Laboratory data

## Co1.032Nb3S6 (P6322, 300 K)
Experimental results
unit cell: a = 5.764 Å, c = 11.926 Å

## KCl0.3Br0.7 (Fm-3m)
Experimental results
unit cell: a = 6.505 Å